Some typical values of the band gap are 3.7 eV for CsGdZnS₃, 2.4 eV for CdTm₂S₄, 0.9 eV for chromium antimony trisulfide, 1.71 eV for SnS1.2Se0.8, 1.22 eV for Pb0.8Sn0.2S and 2.81 eV for Cs₂Hg₃S₄.